[measured] KMnSb (P4/nmm, give or take 0.1, at 11 K, by neutron diffraction, on a powder, for Mn): ordered moment = 4 μB
[measured] Tb2Fe2Si2C (C2/m, powder, for Tb, 3 K): ordered moment = 8 μB
[measured] LaNb2CoClO7 (P4/mmm, powder, for Co): ordered moment = 3.5 μB
[measured] TbMn6Sn6 (P6/mmm, for Mn): ordered moment = 2.4 μB
[measured] CsMnP (P4/nmm, at 5 K, by neutron diffraction, on a powder, for Mn): ordered moment = 3.55 μB
[measured] SmMn7O12 (C2/m, powder, monoclinic quadruple perovskite I2/m, for Mn, 1.5 K): ordered moment = 3.45 μB
[measured] FePSe3 (R-3, powder, for Fe, 15 K): ordered moment = 4.9 μB
[measured] CuCr2Se4 (Fd-3m, for Cr): ordered moment = 2.64 μB
[measured] MnBi (P63/mmc, for Mn, 300 K): ordered moment = 3.5 μB
[measured] FeP (Pnma, roughly, by neutron diffraction, for Fe): ordered moment = 0.4 μB
[measured] Co1.21V1.79O4 (Fd-3m, for Co): ordered moment = 2.99 μB
[measured] EuCo1.8Ni0.2As2 (I4/mmm, ThCr2Si2-type tetragonal, for Eu, 5 K): ordered moment = 6.5 μB
[measured] CeFeAsO (Cmme, orthorhombic Cmma, for Fe, 40 K): ordered moment = 0.9 μB
[measured] Cu2Te2Br2O5 (P-4, powder, for Cu, 2 K): ordered moment = 0.478 μB
[measured] PrAlCo4 (P6/mmm, for Co, 2 K): ordered moment = 1.2 μB
[measured] RbMnF4 (P21/c, powder, for Mn, 1.5 K): ordered moment = 2.97 μB
[measured] MnCo2O4 (Fd-3m, for Mn): ordered moment = 3.84 μB
[measured] Sr2CrOsO6 (R-3, powder, for Cr, 2 K): ordered moment = 2.03 μB
[measured] HoCu2Si2 (I4/mmm, powder, for Ho, 4.2 K): ordered moment = 8.22 μB
[measured] YbSbPd (F-43m, for Yb, 0.05 K): ordered moment = 1.3 μB
[measured] Gd2Ti2O7 (Fd-3m, give or take 0.1, the largest, on the ordered three quarters of sites, at 0.03 K, by neutron diffraction, on a powder, for Gd): ordered moment = 6.7 μB
[measured] V2O3 (C2/c, at a low temperature, by neutron diffraction, on a powder and single crystals, for V): ordered moment = 1.2 μB
[measured] CuCl2 (C2/m, at 2 K, by neutron diffraction, on a powder, for Cu): ordered moment = 0.5 μB
[measured] LaNi4Mn (P6/mmm, powder, for Ni, 30 K): ordered moment = 0.14 μB
[measured] Pu2O3 (P-3m1, powder, for Pu): ordered moment = 0.6 μB
[measured] VPO4 (Cmcm, powder, for V, 2 K): ordered moment = 0.8 μB
[measured] CeIrAl4Si2 (P4/mmm, at 3.2 K, by neutron diffraction, on a powder, for Ce): ordered moment = 1.41 μB
[measured] CeMnSi (P4/nmm, powder, for Mn, 1.4 K): ordered moment = 2.7 μB
[measured] MgCr2O4 (I41/amd, for Cr): ordered moment = 1.94 μB
[measured] HoBi (I4/mmm, for Ho): ordered moment = 10.3 μB
[measured] YGaCo4 (P6/mmm, for Co, 2 K): ordered moment = 1.6 μB
[measured] Sr2CuO2Cl2 (I4/mmm, for Cu): ordered moment = 0.34 μB